Band gap
- Ga1.4In0.6O3: 3.98 eV
- SrGa2Te4: 0.93 eV